{"formula": "Li3AuO3 (P42/mnm, at 4.2 K, by Mössbauer spectroscopy, for Au)", "source": "experimental", "quadrupole splitting [mm/s]": 2.27}
{"formula": "AuI (P42/ncm, by Mössbauer spectroscopy, for Au)", "source": "experimental", "quadrupole splitting [mm/s]": 3.94}
{"formula": "TiFeO3 (R-3, at room temperature, by Mössbauer spectroscopy, on a powder, for Fe)", "source": "experimental", "quadrupole splitting [mm/s]": 0.637}
{"formula": "CaSiSnO5 (C2/c, by Mössbauer spectroscopy, for Sn)", "source": "experimental", "quadrupole splitting [mm/s]": 1.32}
{"formula": "LiFeP (P4/nmm, at 4.2 K, by Mössbauer spectroscopy, on a powder, for Fe)", "source": "experimental", "quadrupole splitting [mm/s]": 0.119}
{"formula": "Fe2N (Pbcn, at room temperature, by Mössbauer spectroscopy, on a powder, for Fe)", "source": "experimental", "quadrupole splitting [mm/s]": 0.28}
{"formula": "FeSb2O4 (P42/mbc, at 298 K, by Mössbauer spectroscopy, on a polycrystal, for Fe)", "source": "experimental", "quadrupole splitting [mm/s]": 2.11}